With a band gap of around 3.6 eV, Na2Nb4O11 is a wide-gap material. $E_g$(Na3InP2) = 1.37 eV. Na2In2SiS6 is characterized by a band gap of 3.27 eV. The conduction band of Li3N lies around 2.2 eV above its valence band. CaMgZnN2 possesses a band gap of 2.45 eV. Another example is Zr3N4 (I-43d), with a band gap of about 1.6 eV.